Experiments find that Al0.82B0.18N (P63mc, film, 400 nm, along c, 295 K) has a thermal conductivity of 4.35 W/(m K).
Experiments find that SnS (Pnma, polycrystal, subtracted, 295 K) has a thermal conductivity of 1.23 W/(m K).
Experiments find that Ho3NbO7 (Fm-3m, 97.8% dense, 295 K) has a thermal conductivity of 0.96 W/(m K).
Experiments find that ZrCoSb (F-43m, polycrystal, subtracted, 300 K) has a thermal conductivity of 20 W/(m K).
Experiment gives CrSi2 (P6422, along c, subtracted, 300 K) a thermal conductivity of 14.5 W/(m K).
Experiments find that TePb5Se4 (Fm-3m, 300 K) has a thermal conductivity of 1.21 W/(m K).
Experiments find that ZnO0.992S0.008 (P63mc, film, along c, 295 K) has a thermal conductivity of 18.4 W/(m K).
Experiments find that CdS (P63mc, 283 K) has a thermal conductivity of 20 W/(m K).
Experiments find that CaO (Fm-3m, 300 K) has a thermal conductivity of 27 W/(m K).
Experiments find that Ag8GeS6 (Pna21, polycrystal, 300 K) has a thermal conductivity of 0.266 W/(m K).
Experiments find that Ge1.01Te (R3m, subtracted, 300 K) has a thermal conductivity of 3.43 W/(m K).
Experiment gives Cu0.68Ag0.3InTe2 (I-42d, 295 K) a thermal conductivity of 1.88 W/(m K).